CsPb2Cl3.57Br1.43 exhibits a bandgap of about 4.1 eV.

Take the bandgap of Cs2O to be approximately 2.0 eV.

The bandgap is 4.15 eV in CsPbCO3F, against 3.77 eV in Cs2SnCl4.25Br1.75.

Cs2CdSn3Se8 is a semiconductor with a bandgap of 2.16 eV.

CsCuS6 has a 2.2 eV bandgap.

The valence and conduction bands of CsInSnS4 are separated by 2.92 eV.

The bandgap of CsBiC4 is 0 eV, as it is metallic.

The valence and conduction bands of CrSiTe3 are separated by around 0.4 eV.

AgCrSe2 has a bandgap of 0.5 eV.